Reported measurements

When CrAgS2 (R3m) is measured, the unit cell is a = 3.496 Å, c = 20.53 Å, 18.11 Å³ per atom.
When Ca3Mn2Si3O12 (Ia-3d) is measured, the unit cell is a = 12.07 Å, 10.99 Å³ per atom.
When C20H12N2O8 (P-1, 296 K) is measured, the unit cell is a = 10.221 Å, b = 12.325 Å, c = 3.795 Å.
When CuBi0.98Pb0.02TeO (P4/nmm) is measured, the unit cell is a = 4.039 Å, c = 9.534 Å.